| Crystal | Forbidden gap (eV) |
|---|---|
| Cu0.735Ga0.71Ge0.285S2 | 2.11 |
| uranium digermanide (UGe2) | 0 |
| Pb2Ge(SeO3)4 | 4.1 |
| Ge0.914Sn0.086 | 0.59 |
| Na2GeSe3 | 2.6 |
| CeIrGe3 | 0 |